Bi2Te2Se's bandgap is around 0.3 eV. Te2Br is characterized by a bandgap of about 0.6 eV. CsZnPrTe3 is a semiconductor. Its bandgap is 2.12 eV. How wide is the bandgap in Ni3TeO6? It's 2.6 eV. Tl2SnTe5 is a narrow-gap material with a bandgap of about 0.25 eV. YbTe has a bandgap of around 1.8 eV.